| Crystal | Band gap (eV) |
|---|---|
| K₂Cd₂Te₃ | 1.93 |
| Cd₂BiVO₆ | 2.78 |
| Cd0.9716Zn0.0284Te | 1.53 |
| Cs₂CdGe₃S₈ | 3.38 |
| Zn0.92Cd0.08Se | 2.61 |
| cadmium pyrotantalate (Cd₂Ta₂O₇) | 3.35 |
| CdSe0.4Te0.6 | 1.4 |
| CdTl₂SnSe₄ | 1.39 |
| cadmium | 0 |
| Ag₂CdSiS₄ | 2.56 |